When Dy2Zr2O7 (Fm-3m) is measured, the unit cell is a = 5.223 Å.
Researchers measured MnH8C4N2O6 (C2/c, 110 K) and found that its unit cell is 10.30 Å³ per atom.
Researchers measured RbFeS2 (C2/c) and found that its unit cell is a = 7.223 Å, b = 11.725 Å, c = 5.43 Å.
When ReCl3 (R-3m) is measured, the unit cell is a = 10.33 Å, c = 20.36 Å, 26.13 Å³ per atom.